Measured properties

Fe2O3 (R-3c, nanostructure, hematite (alpha, corundum type), UV-vis absorption) | measured | band gap 2.1 eV